Laboratory data

In the laboratory, Mn3O4 (I41/amd, fitted between 500 and 600 K, from the magnetic susceptibility, on a polycrystal) shows a Curie-Weiss temperature of -663 K.
According to lab measurements, DyAgSb2 (P4/nmm, from the magnetic susceptibility, on a single crystal) has a Curie-Weiss temperature of -10.1 K.
According to lab measurements, BaMo(PO4)2 (C2/m, give or take 11, from the magnetic susceptibility, on a polycrystal) has a Curie-Weiss temperature of -111 K.
In the laboratory, Ce2Cu2In (P4/mbm, roughly, from the magnetic susceptibility, on a polycrystal) shows a Curie-Weiss temperature of -16 K.